For Sr3SiO, the band gap is 0.84 eV.

SrMg3SiN4 is known to have a band gap of 3.9 eV.

ZnSiP2 (E_g = 2.1 eV) is a semiconductor.

Li2SrSiS4 exhibits a band gap of around 3.94 eV.